Consider Cs2SnP2Se6, which has a band gap of 2.06 eV.

Ti3Se4 has no band gap: it is a metal.

E_g(KBiSe2 (alloy)) = 0.84 eV.

TbMo6Se8 is a metallic conductor, and has no band gap.

How wide is the band gap in CuBiSeCl2? It's 1.33 eV.

What is the band gap of NdMo6Se8? It has none, as it is a metal.